C₂₀H₆F₁₂N₂S₂ (E_g = 2.91 eV) is a semiconductor. The band gap in C₄H₁₉Cs₁₉Hg₇N₄Se₁₉ amounts to approximately 2.1 eV. Ti₂InC is metallic, so its band gap is 0 eV. V₈C₇ is a metal, with no band gap.